Pb₂GeSe₄
Band gap: 1.42 eV

Pb₄(BO₃)₂SO₄
Band gap: 3.65 eV

PbTaSe₂
Band gap: 0 eV

PbGd₂Te₄
Band gap: 0.46 eV

PbGeS₃
Band gap: 2.57 eV

Pb0.94Ge0.06Se
Band gap: 0.28 eV